ThPd₂B₂C
Forbidden gap: 0 eV

Fe₅SiB₂
Forbidden gap: 0 eV